CsCuPSe3
Band gap: 2.44 eV

Cs2NaLu0.995Ce0.005Br6
Band gap: 6.46 eV

CsAl0.33W1.67O6
Band gap: 3.5 eV

Cs4GeP4Se12
Band gap: 2.0 eV